The band-gap energy is 1.56 eV for Cd0.908Zn0.092Te, 1.52 eV for Te3Cl2, 2.12 eV for CsZnPrTe3 and 2.5 eV for Al2Te3.